CuIr2S4
Band-gap energy: 0.15 eV

La2CoIrO6
Band-gap energy: 0.26 eV

Zr2Ir
Band-gap energy: 0 eV

YIr2Si2
Band-gap energy: 0 eV

Ir3Th7
Band-gap energy: 0 eV

Ti3Ir
Band-gap energy: 0 eV

MoIr
Band-gap energy: 0 eV

IrW3
Band-gap energy: 0 eV

Sn4Ir
Band-gap energy: 0 eV

Ti4Ir2O
Band-gap energy: 0 eV